Bandgap
- ZnGeP2: 2.2 eV
- Ag3PS4: 2.43 eV